Researchers measured Hg2SO4 (P2/c) and found that its unit cell is a = 6.28 Å, b = 4.43 Å, c = 8.37 Å. When RbAuS2O8 (P-1) is measured, the unit cell is 14.5 Å³ per atom. Researchers measured PrPt (Cmcm, polycrystal) and found that its unit cell is a = 3.89 Å. When TlCl (Fm-3m, film) is measured, the unit cell is a = 6.3 Å. Researchers measured C10H5BrCl2N2 (P21, 110 K) and found that its unit cell is 13.2 Å³ per atom. When NiH4C6SN2Cl2 (Pmma, 293 K) is measured, the unit cell is a = 12.67 Å, b = 3.55 Å, c = 8.87 Å, 12.5 Å³ per atom. When H3C4NO2 (P-1, 150 K) is measured, the unit cell is 10.5 Å³ per atom. When LaCo2P2 (I4/mmm, ThCr2Si2-type, uncollapsed tetragonal) is measured, the unit cell is c = 11.04 Å. Researchers measured La3PSe3 (I-43d) and found that its unit cell is a = 9.01 Å. Researchers measured SrLi2Ti6O14 (Cmce) and found that its unit cell is a = 16.57 Å, b = 11.15 Å, c = 11.46 Å, 11.5 Å³ per atom. Researchers measured Cs6K3GaSb4 (P63/mmc) and found that its unit cell is a = 10.97 Å, c = 11.5 Å, 42.8 Å³ per atom. Researchers measured C16H22N2O4S (P1, 173 K) and found that its unit cell is a = 5.21 Å, b = 5.88 Å, c = 15.34 Å.